Table 4. Gap of some solids
Material	$E_g$ (eV)
Cs2Sb2Sn3S10	2.34
CsCdBr3	4.1
Cs4CuSb2Cl12	1.0
Cs3Bi2Br9	2.54
CsZnPrTe3	2.12
Cs2NaVCl6	2.64